Reported measurements

According to lab measurements, CsHgCl3 (P21/c) has a unit cell of 31.1 Å³ per atom.
In the laboratory, Bi2Te (P-3m1, powder) shows a unit cell of c = 17.91 Å.
In the laboratory, SrHoCuSe3 (Pnma, powder) shows a unit cell of c = 13.47 Å.
In the laboratory, Yb2CdS4 (Fd-3m) shows a unit cell of a = 11.05 Å.
In the laboratory, GaC12O5 (P21/c, 298 K) shows a unit cell of 14.3 Å³ per atom.
In the laboratory, Al2CdS4 (I-4) shows a unit cell of a = 5.56 Å, c = 10.32 Å, 22.8 Å³ per atom.
According to lab measurements, LiTiPO5 (Pnma) has a unit cell of a = 7.4 Å, b = 6.38 Å, c = 7.24 Å, 10.7 Å³ per atom.
According to lab measurements, Fe1.95Co0.05MnSi (Fm-3m, L2_1 full Heusler, 300 K) has a unit cell of a = 5.66 Å.